Energy gap
- PbTe0.45Se0.35S0.2: 0.34 eV
- SnSe0.67S0.3I0.03: 0.97 eV
- Hg2GeSe4: 1.17 eV
- BaHgSnSe4: 1.98 eV